For lead chromate, $E_g$ = 2.3 eV. For CuPb13Sb7S24, $E_g$ = 1.44 eV.